As measured, RbCuPdF5 (Pnma) is found to have a unit cell of a = 6.269 Å, b = 7.919 Å, c = 10.763 Å, 16.70 Å³ per atom.